Table 6. Band-gap energy of some solids
Material	E_g (eV)
PbFe0.5Nb0.5O3	2.67
Pb2Nb2Se4O15	3.15
PbSeO3	3.17
InPb	0
PbTe	0.31
PbMo6Se8	0